Reported measurements

| compound | value [1e3 nOhm cm/%], experimental |
|---|---|
| PtCoO2 (R-3m, delafossite, 22 K): in-plane residual resistivity increase per percent of Pt Frenkel pairs | 9.1 |